Consider Bi12O15Cl6, which has a band gap of around 2.54 eV.

How wide is the band gap in FeCr2O4? It's 2.5 eV.

YTiO3 is a semiconductor with a band gap of 1.0 eV.

ZnSnO3 is characterized by a band gap of approximately 3.5 eV.

Ta2O5 has a wider band gap (4.0 eV) than Ag3AsO4 (1.55 eV).

Y4AlSiNO8 is a wide-gap material whose band gap is 4.56 eV.

The valence and conduction bands of Nd2Sn2O7 are separated by 3.5 eV.

MnO has a 3.6 eV band gap.

The band gap in YRuO3 amounts to 0.07 eV.